Bandgap
- Ba5(BO3)3F: 5.3 eV
- Bi(BO2)3: 4.55 eV
- CeRu3B2: 0 eV
- HfB: 0 eV
- BN (hexagonal): 5.96 eV
- Zn4B6O12Se: 4.42 eV
- ThPd2B2C: 0 eV
- SiB3: 2.0 eV
- PrB2Rh2C: 0 eV
- PuB2C: 0 eV